Values from experiment

Q: What unit cell has been measured for Mg0.89Fe0.12Al0.11Si0.89O3 (Pnma, orthorhombic perovskite (Pbnm), Pbnm setting, 300 K)?
A: a = 4.79 Å, b = 4.96 Å, c = 6.91 Å.

Q: What unit cell has been measured for LiSc(GeO3)2 (P21/c)?
A: a = 10 Å, b = 9.1 Å, c = 5.46 Å.

Q: What unit cell has been measured for C5H10O5N2 (C2/c, 150 K)?
A: 8.9 Å³ per atom.

Task: give the experimental result for CeRh3 (Pm-3m, polycrystal).
Answer: unit cell a = 4.01 Å

Task: give the experimental result for GdTlS2 (R-3m, polycrystal).
Answer: unit cell a = 4.05 Å, c = 22.4 Å

Q: What unit cell has been measured for SrMoO3 (Pm-3m, ceramic, cubic perovskite, 300 K)?
A: a = 3.98 Å.

Q: What unit cell has been measured for Al(PO3)3 (I-43d, powder, cubic A-Al(PO3)3 with 4-membered phosphate rings)?
A: a = 13.73 Å.

Q: What unit cell has been measured for BiSbO4 (C2/c, powder)?
A: b = 4.89 Å.

Q: What unit cell has been measured for Na2Sn2C3O6F3 (P-1, 302 K)?
A: 14.0 Å³ per atom.

Q: What unit cell has been measured for YbMgAu (Pnma)?
A: a = 7.38 Å, b = 4.36 Å, c = 8.65 Å, 23.2 Å³ per atom.

Task: give the experimental result for CuBi0.99Pb0.01TeO (P4/nmm).
Answer: unit cell a = 4.04 Å, c = 9.54 Å

Q: What unit cell has been measured for Ba2Ca(BO3)2 (C2/m)?
A: a = 9.64 Å, b = 5.43 Å, c = 6.63 Å.

Task: give the experimental result for LiZn (Fd-3m).
Answer: unit cell a = 6.23 Å, 15.1 Å³ per atom

Task: give the experimental result for GdAuSn (P63mc, polycrystal, 295 K).
Answer: unit cell a = 4.66 Å, c = 7.43 Å

Task: give the experimental result for (NH4)2TcF6 (P-3m1, 200 K).
Answer: unit cell a = 5.94 Å, c = 4.74 Å

Task: give the experimental result for CuH6SO7 (Cc, 100 K).
Answer: unit cell a = 5.57 Å, b = 12.98 Å, c = 7.38 Å

Q: What unit cell has been measured for HoCo3B2 (P6/mmm)?
A: a = 5.02 Å, c = 3.02 Å, 11.0 Å³ per atom.

Task: give the experimental result for CeP5O14 (P1).
Answer: unit cell 13.5 Å³ per atom

Task: give the experimental result for Pr3Ni2B2N3 (I4/mmm, powder, 295 K).
Answer: unit cell a = 3.62 Å, c = 20.52 Å

Q: What unit cell has been measured for NiN4H6O6 (Pca21, 293 K)?
A: a = 11.06 Å, b = 6.05 Å, c = 9.35 Å, 9.2 Å³ per atom.

Q: What unit cell has been measured for DyMnO3 (Pnma, 295 K)?
A: a = 5.84 Å.

Q: What unit cell has been measured for C6H11O2N (P-1, 293 K)?
A: 8.1 Å³ per atom.

Q: What unit cell has been measured for Y1.86Ca0.1Ho0.04O3 (Ia-3, doped, cubic bixbyite, 300 K)?
A: a = 10.61 Å.

Q: What unit cell has been measured for BiSBr (Pnma, powder, 295 K)?
A: b = 4.06 Å.